Li0.031Ni0.969O is known to have a gap of 3.84 eV.

Erbium manganite (ErMnO3)'s gap is 1.6 eV.